What is the band gap of V5Si3? It has none, as it is a metal. The accepted value for the band gap of Mn0.47Zn0.53SiN2 is 3.8 eV. Ba0.35Sr0.65Si2 is a semiconductor with a band gap of about 1.15 eV. FeSi is a narrow-gap material with a band gap of 0.06 eV. The band gap in Lu2SiO5 amounts to 6.6 eV. ZrSiS is a metal (Eg = 0 eV). SiO2 exhibits a band gap of 9.0 eV. LaRh3Si2 is a metal (Eg = 0 eV). For Na8Si46, the band gap is zero. The band gap in Tl4SiSe4 amounts to 1.7 eV.